Table 7. Gap of some solids
Material	Eg (eV)
AgTlTe2	0.6
PbTb2Te4	0.49
tellurium (Te)	0.33
Cd4HgTe5	1.05
tetraindium tritelluride	0.48
tritellurium dichloride (Te3Cl2)	1.52
Hg3In2Te6	0.72
Te2Pd	0
Zn3Ga2Te6	1.53
Pb0.85Sn0.15Te	0.11